Tl2SnHgSe4 has a gap of 1.26 eV. Cs2AgTlBr6 is a semiconductor whose gap is about 0.95 eV. Cs2AgTlCl6 is a semiconductor whose gap is 1.96 eV. What is the gap of LaTl3? It has none, as it is a metal. For Tl, the gap is zero. For ThTl3, the gap is zero. TlTaS3 has a 0.78 eV gap. TlHgCl3 has a 2.74 eV gap. CdTl2Se4 ($E_g$ = 0.84 eV) is a semiconductor. $E_g$(TlDyP2Se6) = 2.03 eV.